CoSbS
Band gap: 0.69 eV

Sm₂Mn₃Sb₄S₁₂
Band gap: 1.5 eV

V0.3333TiS2
Band gap: 0 eV

NbMo₆S₈
Band gap: 0 eV

GaNb₄S₈
Band gap: 0.13 eV

LiLaSiS₄
Band gap: 3.71 eV

HgSO₄
Band gap: 4.13 eV

Ag₅P(S₂Cl)₂
Band gap: 2.71 eV

Na₂Ga₂SiS₆
Band gap: 3.93 eV

CaIn₂S₄
Band gap: 1.98 eV